Band gap
- BiSbYO4Cl: 2.35 eV
- HgBi2S4: 1.41 eV
- Cs1.96K0.04AgBiBr6: 1.75 eV
- BiSCl: 1.89 eV
- Bi4Ge3O12: 4.1 eV
- SrBi2O6: 1.93 eV
- Bi4Rh: 0 eV
- BiNiO3: 1.1 eV
- PbBiO2Br: 2.47 eV
- CuBiSeCl2: 1.33 eV